The valence and conduction bands of CdYb2S4 are separated by about 2.5 eV.

Ytterbium sesquisulfide (Yb2S3) has a band gap of around 2.38 eV.

Ytterbium orthoaluminate ($E_g$ = 5.0 eV) is a wide-gap material.

Ytterbium dialuminide has a band gap of 0 eV. It is a metal.